| Compound | Band gap (eV) |
|---|---|
| Eu₃In₂P₄ | 0.5 |
| CoP₃ | 0.43 |
| AsP | 0.23 |
| K₂BaP₂S₆ | 4.1 |
| Rh₂P | 0 |
| Sn₂P₂Se₆ | 1.73 |
| FeSi₄P₄ | 1.18 |
| RhP₂ | 1.0 |
| P (black) | 0.3 |
| ScV0.5P0.5O4 | 3.46 |